The band gap of Fe2TiO4 is around 2.12 eV.

The band gap of Gd2TiZnO6 is 3.8 eV.

Another example is Bi2Ti4O11, with a band gap of 3.24 eV.

ZrTiO4 is known to have a band gap of around 3.65 eV.

The band gap of Ti2GeC is 0 eV, as it is metallic.

TiAl3 is a metallic conductor, and has no band gap.

Li2Ti6O13's band gap is around 3.52 eV.

Ti3Co is a metal, with no band gap.

ThO2 is known to have a band gap of 5.75 eV.

Th2C3 is a metal, with no band gap.